As measured, YV2Al20 (Fd-3m, from the jump in heat capacity, on a polycrystal) is found to have a superconducting temperature of 0.69 K. As measured, Ta3PbS6 (P63/mcm, roughly, by electrical resistivity, on a single crystal) is found to have a superconducting temperature of 2.8 K. As measured, NbNi2Sn (Fm-3m) is found to have a superconducting temperature of 2.9 K. As measured, GaMo3 (Pm-3n) is found to have a superconducting temperature of 0.76 K. As measured, La3Al (Pm-3m, roughly, by heat capacity, on a single crystal) is found to have a superconducting temperature of 6.06 K. Nb (Im-3m, by SQUID magnetometry, on a single crystal) was studied experimentally, and its superconducting temperature equals 9.2 K. K(NiSe)2 (I4/mmm, by heat capacity, on a powder) was studied experimentally, and its superconducting temperature equals 0.8 K. SrSi3Au (I4mm, by magnetisation and transport measurements, on a polycrystal) was studied experimentally, and its superconducting temperature equals 1.54 K. YB2Ru3 (P6/mmm, from the heat capacity, on a polycrystal) was studied experimentally, and its superconducting temperature equals 0.71 K. As measured, LaIr2Si2 (P4/nmm) is found to have a superconducting temperature of 1.56 K. As measured, RbBi2 (Fd-3m, by magnetic susceptibility, on a polycrystal) is found to have a superconducting temperature of 4.15 K. As measured, ThB2Ir3 (P6/mmm) is found to have a superconducting temperature of 2.09 K. CaIr2 (Fd-3m, by specific heat, on a polycrystal) was studied experimentally, and its superconducting temperature equals 5.8 K. CeCoIn5 (P4/mmm, roughly, by electrical and magnetic measurements, on a single crystal) was studied experimentally, and its superconducting temperature equals 2.3 K. Te2Rh (Pa-3) was studied experimentally, and its superconducting temperature equals 1.5 K. ZrRuP (Pnma) was studied experimentally, and its superconducting temperature equals 3.82 K.